Laboratory data

- MgI2 (P-3m1, 150 K): unit cell (lab-measured) a = 4.154 Å, c = 6.862 Å, 34.18 Å³ per atom
- CdS (P63mc): unit cell (lab-measured) c = 6.713 Å
- K2S2O8 (P-1): unit cell (lab-measured) a = 5.115 Å
- MgO (Fm-3m, rocksalt): unit cell (lab-measured) a = 4.214 Å
- Pr4Ga2O9 (P21/c, 295 K): unit cell (lab-measured) 15.62 Å³ per atom
- C6H5O2N2I (P-1, 120 K): unit cell (lab-measured) 11.78 Å³ per atom
- CsPr2CuSe4 (Cmcm, 293 K): unit cell (lab-measured) a = 4.264 Å
- Ag2HgI4 (P-42m): unit cell (lab-measured) a = 6.34 Å, c = 6.34 Å, 36.41 Å³ per atom
- ScI3O9 (R-3): unit cell (lab-measured) a = 9.738 Å, c = 13.938 Å, 14.67 Å³ per atom
- LiAlGe (F-43m, 293 K): unit cell (lab-measured) a = 5.978 Å, 17.81 Å³ per atom
- TeI (C2/m): unit cell (lab-measured) 37.97 Å³ per atom
- Fe2RuGe (F-43m, disordered inverse Heusler (XA, Hg2CuTi type), 300 K): unit cell (lab-measured) a = 5.879 Å
- CsPb2Br5 (I4/mcm, body-centered tetragonal, 300 K): unit cell (lab-measured) a = 8.48 Å, c = 15.25 Å
- TlHgCl3 (Pnma, powder): unit cell (lab-measured) a = 9.16 Å, b = 4.355 Å, c = 14.04 Å
- CaMgAsO4F (C2/c): unit cell (lab-measured) a = 6.683 Å, b = 8.95 Å
- Ho2Mn2O7 (Fd-3m, powder): unit cell (lab-measured) a = 9.905 Å